Experimental results

compound	value (lab-measured) [A^3 per Mn atom]
Fe (Im-3m): Relaxation volume of substitutional Mn in bcc Fe: change in crystal volume per Fe atom replaced by Mn, V0*(3/a0)*da/dx, from the measured slope of lattice parameter with Mn fraction x (positive = lattice expands); the higher of two quoted X-ray values	1.1